Laboratory data

By experiment, one obtains for Ta (P-421m, beta-Ta, tetragonal sigma-phase type, 293 K) a unit cell of a = 10.211 Å, c = 5.306 Å.

Measurements on Pd0.64969Ag0.35031 (Fm-3m, film) yield a unit cell of a = 3.961 Å.

By experiment, one obtains for AlN2SeS2Cl5 (P21/c) a unit cell of 25.39 Å³ per atom.

Measurements on PbWO4 (I41/a, scheelite) yield a unit cell of a = 5.459 Å, c = 12.042 Å.

By experiment, one obtains for NaH6ClO5 (P-1) a unit cell of 10.80 Å³ per atom.

Measurements on YCo5 (P6/mmm, powder, CaCu5-type hexagonal, 290 K) yield a unit cell of a = 4.945 Å, c = 3.968 Å.

By experiment, one obtains for TlUF6 (C2/m, powder, 295 K) a unit cell of c = 5.782 Å.

By experiment, one obtains for H3CN2O (C2/c, 295 K) a unit cell of 7.32 Å³ per atom.

By experiment, one obtains for Na3PSSe3 (I-43m) a unit cell of a = 7.241 Å.

By experiment, one obtains for NaPPdS4 (I4/mcm) a unit cell of a = 7.307 Å, c = 12.231 Å, 23.33 Å³ per atom.

Measurements on Tm3Ru2In4 (P-6, powder) yield a unit cell of a = 7.99 Å, c = 3.563 Å.

Measurements on Sc2O3 (Ia-3) yield a unit cell of a = 9.846 Å.

By experiment, one obtains for TiClO (Pmmn) a unit cell of a = 3.38 Å.

By experiment, one obtains for NdMn12 (I4/mmm) a unit cell of a = 8.66 Å, c = 4.81 Å, 13.87 Å³ per atom.

Measurements on CsSiBiS4 (P21/c, 153 K) yield a unit cell of 27.98 Å³ per atom.

By experiment, one obtains for Cu3N0.98O0.05 (Pm-3m) a unit cell of a = 3.815 Å.

Measurements on BiOBr0.125I0.875 (P4/nmm) yield a unit cell of a = 3.99 Å, c = 9.119 Å.

Measurements on CsDyCdSe3 (Cmcm, 153 K) yield a unit cell of a = 4.242 Å, b = 15.827 Å, c = 11.083 Å, 31.00 Å³ per atom.

Measurements on LaV0.9Nb0.1O4 (I41/a, scheelite tetragonal, 300 K) yield a unit cell of a = 5.325 Å, c = 11.731 Å.

Measurements on C10H8BrN3O2 (P-1, 100 K) yield a unit cell of 10.80 Å³ per atom.

Measurements on CsSnBr2.01Cl0.99 (Pm-3m) yield a unit cell of a = 5.735 Å.

Measurements on Cu2C3N3H5I2 (P-1, 293 K) yield a unit cell of 15.11 Å³ per atom.

By experiment, one obtains for ZnTe6O13 (R-3, 86 K) a unit cell of a = 10.128 Å, c = 18.948 Å, 14.03 Å³ per atom.

Measurements on KTa0.65Nb0.35O3 (Pm-3m) yield a unit cell of a = 3.993 Å.

By experiment, one obtains for YNi3Al9 (R32) a unit cell of a = 7.289 Å, c = 27.43 Å.

Measurements on YTiO3 (Pnma, 295 K) yield a unit cell of a = 5.672 Å.

By experiment, one obtains for NpFe2 (Fd-3m) a unit cell of a = 7.144 Å, 15.19 Å³ per atom.

By experiment, one obtains for La3Ti5Al15O37 (Cc, 293 K) a unit cell of 9.93 Å³ per atom.

Measurements on K4ZnW3O12 (P-1) yield a unit cell of 17.56 Å³ per atom.

Measurements on C4H4ON2S (P-1, 100 K) yield a unit cell of 10.69 Å³ per atom.

By experiment, one obtains for Ba2Ta15O32 (R-3) a unit cell of a = 7.773 Å, c = 35.414 Å, 12.61 Å³ per atom.

Measurements on VC (Fm-3m, powder) yield a unit cell of a = 4.163 Å.